The band gap is 2.58 eV for Tl3NbS4 and 2.14 eV for NbCu3Se4.